For KZn2BO3Br2, the band gap is about 5.93 eV. K2ZnTe2 is known to have a band gap of approximately 3.0 eV. K2Sn2S8 is known to have a band gap of about 2.16 eV. Potassium chloropalladite possesses a band gap of 1.83 eV.